Europium(II,III) sulfide exhibits a band gap of 1.7 eV.

With a band gap of around 3.49 eV, KB3P2S10 is a wide-gap material.

ZrSSe and copper tungsten sulfide (Cu2WS4) have band gaps of 1.46 and 2.1 eV, respectively.

SnS0.34Se1.66 is a semiconductor. Its band gap is 1.41 eV.

Tl3Bi3(PS4)4 is characterized by a band gap of approximately 1.88 eV.